| Material | Band gap (eV) |
|---|---|
| Pd₅P₂ | 0 |
| FeSi₄P₄ | 1.18 |